Band-gap energy
- UIr: 0 eV
- CoU6: 0 eV
- U3Bi4Ni3: 0.1 eV
- UPdIn: 0 eV
- UAs2: 0 eV
- U3Ni3Sb4: 0.27 eV
- UO3: 2.3 eV
- UCoSn: 0 eV
- AlNiU: 0 eV
- URhGe: 0 eV